Table 2. Band gap of some solids
Material	$E_g$ (eV)
copper tantalum selenide	2.35
Hg3TaF6	0
Rb6Ta4S25	2.35
TaV2	0
Na2Ta4O11	4.3
Ta4Pd3Te16	0
Ta3Al	0
copper tantalum nitride	1.5
Ta3PbS6	0
tantalum pentoxide (Ta2O5)	4.0